cobalt titanium trioxide
Band gap: 2.25 eV

LiVCuO4
Band gap: 2.15 eV

titanium(III) oxide chloride (TiOCl)
Band gap: 1.8 eV

disilver dimolybdate
Band gap: 2.63 eV

BiOBr0.375I0.625
Band gap: 1.76 eV

La4Se3O4
Band gap: 1.89 eV